Experimental results

[measured] Cu2O (Pn-3m, roughly): exciton binding = 0.1508 eV